Another example is LaFS0.51Se0.49, with a bandgap of 2.35 eV.

C₁₆H₂₂Br₆F₂N₂Sn (E_g = 2.58 eV) is a semiconductor.

Another example is CeSF, with a bandgap of around 2.08 eV.

It takes approximately 5.9 eV to lift an electron across the bandgap of BaTeH₂(OF₂)₂.

The accepted value for the bandgap of LaSeF (P4/nmm) is 2.2 eV.

TaO₂F is a wide-gap material. Its bandgap is around 4.1 eV.